PrVO4 is characterized by an energy gap of 3.06 eV.

The energy gap in Lu0.5Ho0.5VO4 amounts to 3.68 eV.

What is the energy gap of V2Zn3O8? It is about 2.96 eV.

VBe12 is a metallic conductor, and has no energy gap.

V3Ni is a metal, with no energy gap.

VC is metallic, so its energy gap is 0 eV.

V3PN is a metallic conductor, and has no energy gap.

Ti0.875V0.125O2 is known to have an energy gap of 2.59 eV.

It takes 2.78 eV to lift an electron across the energy gap of Cd2BiVO6.

For V3Pd, the energy gap is zero.